| Crystal | $E_g$ (eV) |
|---|---|
| CdTe | 1.48 |
| Ca2CdP2 | 1.98 |
| CsCdCeSe3 | 2.4 |
| CdTm2S4 | 2.4 |